La4Ti3O12 possesses a band gap of 3.9 eV.

LaS is metallic, so its band gap is 0 eV.